The valence and conduction bands of Ca2Os2O7 are separated by about 0.24 eV.

The valence and conduction bands of NdHfO2N are separated by 3.4 eV.